Some typical values of the band gap are 2.49 eV for CdAg2(PS3)2 and 0 eV for Ag3Sb.